The band gap is 0 eV for Ti₅S, 2.66 eV for K₂Ag₂SnS₄, 0.95 eV for PtS₂ and 2.63 eV for AgHgPS₄.